Ytterbium(II) selenide is a semiconductor with a band gap of 1.35 eV.

Trinickel tetraselenide (Ni3Se4) has no band gap: it is a metal.

Nb3Se5Cl7 and K4Hf3Se14 have band gaps of 1.49 and 2.02 eV, respectively.